formula & method & value [muB per Co atom] \\
\hline
Pd (Fm-3m): Saturation moment per Co atom in very dilute Pd-Co (about 0.1 at.% Co), including the polarised Pd around it (giant moment); an older measurement quoted by a computational paper & experiment & 10 \\